AgSbTe2 (Fm-3m, 97% dense) was studied experimentally, and its longitudinal speed of sound equals 2.758 km/s. As measured, SiO2 (P3121, 295 K) is found to have a longitudinal speed of sound of 6.048 km/s.